For Na3Si17, the band gap is zero. For sodium tetratungstate, the band gap is around 3.1 eV. It takes around 0.49 eV to lift an electron across the band gap of NaCu5S3. Consider tin(IV) nitride (Sn3N4), which has a band gap of approximately 1.55 eV.